Reported measurements

formula	value (experimental) [eV]
CdTe (F-43m, zincblende, 14 K): hydrostatic gap deformation potential	-3.81